Laboratory data

Measurements on Cu0.515Ag0.496In1.023Te1.966 (I-42d) yield a unit cell of a = 6.31 Å, c = 12.57 Å.

By experiment, one obtains for Sr2ZnGe2O7 (P-421m) a unit cell of a = 8.15 Å, c = 5.33 Å, 14.8 Å³ per atom.

Measurements on Na2CaZrSi2O7F2 (P21/c) yield a unit cell of 12.8 Å³ per atom.

By experiment, one obtains for AlPO4 (Pccm, 1 K) a unit cell of a = 4.89 Å, b = 10.98 Å, c = 9.07 Å, 13.5 Å³ per atom.

By experiment, one obtains for H12Cl2O13 (P21/c) a unit cell of 9.0 Å³ per atom.

Measurements on Ti6Si2B (P-62m) yield a unit cell of a = 6.8 Å, c = 3.34 Å, 14.9 Å³ per atom.

Measurements on SmAl3Pd2 (P6/mmm) yield a unit cell of a = 5.41 Å, c = 4.2 Å, 17.8 Å³ per atom.

Measurements on LaNi4Cu (P6/mmm) yield a unit cell of a = 5.03 Å, c = 4.01 Å.

Measurements on HPbClO (C2/m) yield a unit cell of 17.5 Å³ per atom.

By experiment, one obtains for H7ClO7 (Pbca) a unit cell of a = 8.25 Å, b = 13.11 Å, c = 10.22 Å, 9.2 Å³ per atom.

By experiment, one obtains for SrSi2 (P4332, polycrystal) a unit cell of a = 6.53 Å.

Measurements on RbB3O5 (P212121) yield a unit cell of a = 5.38 Å, b = 8.21 Å, c = 10.09 Å, 12.4 Å³ per atom.

By experiment, one obtains for YTl (Pm-3m) a unit cell of a = 3.75 Å, 26.4 Å³ per atom.

By experiment, one obtains for C10H24CdCl2N4S2 (P-1, 293 K) a unit cell of 10.8 Å³ per atom.

Measurements on Li8Sm7Ge10 (Cmmm, 200 K) yield a unit cell of a = 6.81 Å, b = 33.04 Å, c = 4.37 Å, 19.7 Å³ per atom.

Measurements on TiMn2 (P63/mmc) yield a unit cell of a = 4.82 Å, c = 7.92 Å, 13.3 Å³ per atom.

By experiment, one obtains for BaNiGe (Pnma, 293 K) a unit cell of a = 5.97 Å, b = 4.2 Å, c = 11.99 Å, 25.0 Å³ per atom.

Measurements on LuMnO3 (P63cm, powder, 300 K) yield a unit cell of a = 6.05 Å, c = 11.37 Å.

By experiment, one obtains for C6H6HoNO8 (P-1, 298 K) a unit cell of 10.0 Å³ per atom.

Measurements on HfReSi (P-62m, powder) yield a unit cell of a = 6.92 Å, c = 3.39 Å.

By experiment, one obtains for IrI3 (C2/m, 298 K) a unit cell of c = 6.86 Å.

Measurements on LiClO4 (Pnma) yield a unit cell of a = 8.66 Å, b = 6.91 Å, c = 4.83 Å, 12.0 Å³ per atom.

Measurements on SrTb2O4 (Pnma) yield a unit cell of a = 10.1 Å, b = 3.45 Å, c = 11.98 Å, 14.9 Å³ per atom.

By experiment, one obtains for Cs2SiF6 (Fm-3m, 200 K) a unit cell of a = 8.86 Å.